The valence and conduction bands of indium arsenide (InAs) are separated by 0.36 eV. Zinc silicon arsenide (ZnSiAs₂) has a 1.7 eV band gap. Iron arsenide sulfide is a semiconductor with a band gap of approximately 0.78 eV. Ga0.6In0.4As (E_g = 0.9 eV) is a semiconductor. How wide is the band gap in Ga2.25As0.75Se2.25? It's around 1.7 eV. It takes around 0.23 eV to lift an electron across the band gap of BaZn₂As₂.